Experimental results

Experiments find that SrGeAu3 (P4/nmm, 110 K) has a unit cell of a = 6.25 Å, c = 5.51 Å, 21.5 Å³ per atom.